CeOs4P12 has an energy gap of approximately 0.3 eV. How wide is the energy gap in B6P? It's 3.3 eV. CoP2 is a narrow-gap material whose energy gap is 0.34 eV. The valence and conduction bands of As0.19P0.81 are separated by 0.2 eV.